What is the energy gap of lithium metagermanate? It is about 6.0 eV. Cu2CdGeS0.8Se3.2 possesses an energy gap of 1.45 eV. Cu2.09Zn1.06Ge0.95Se4 is characterized by an energy gap of 1.31 eV. NbPtGe is a metal, with no energy gap.